SrCsFe₄As₄ is a metal, with no bandgap. How wide is the bandgap in Sr₄V₂(Se₂O₇)₃? It's 2.66 eV.